U3Si is metallic, so its band gap is 0 eV. UGa2 is a metal (Eg = 0 eV).